Experimental results

Researchers measured Ce2MgSi2 (P4/mbm, at 2 K, by neutron diffraction, on a single crystal, for Ce) and found that its ordered moment is 1.4 μB.
When UAuSn (P63/mmc, for U) is measured, the ordered moment is 1.1 μB.
When FePd3 (Pm-3m, for Pd) is measured, the ordered moment is 0.47 μB.
Researchers measured Co2Si2Yb (I4/mmm, at 0.43 K, by neutron diffraction, on a powder, for Yb) and found that its ordered moment is 1.4 μB.
Researchers measured TbCoGe (Pnma, powder, for Tb, 1.5 K) and found that its ordered moment is 8.9 μB.
Researchers measured Bi0.84Sr0.16FeO2.92 (R3c, for Fe, 300 K) and found that its ordered moment is 4.1 μB.
Researchers measured NiS2 (Pa-3, powder, for Ni, 1.5 K) and found that its ordered moment is 1.2 μB.
Researchers measured RbNiCl3 (P63/mmc, at a low temperature, by neutron scattering, for Ni) and found that its ordered moment is 1.3 μB.
Researchers measured GdNi2 (Fd-3m, antiparallel to Gd, in 1.4 T, at 25 K, by x-ray magnetic circular dichroism, for Ni) and found that its ordered moment is 0.2 μB.
When Rh2CoSb (I4/mmm, tetragonal D022 Heusler, for Rh, 10 K) is measured, the ordered moment is 0.25 μB.
When Ba3MnSb2O9 (C2/c, powder, for Mn, 2.3 K) is measured, the ordered moment is 4.1 μB.
Researchers measured PtMnSb (F-43m, for Mn) and found that its ordered moment is 4 μB.